| Material | Band gap (eV) |
|---|---|
| In2Cu0.9AgTe4 | 0.89 |
| copper manganese tin sulfide | 1.59 |
| CuIn2Se3.5 | 1.22 |
| Rb2CuCl2Br2 | 1.88 |
| copper(I) tetrachloroaluminate | 4.39 |
| copper(I) azide | 4.17 |